Table 6. Bandgap of some solids
Material	E_g (eV)
Ta2Ge	0
KTaN2	2.5
CuTaO3	2.23
Ta2Se	0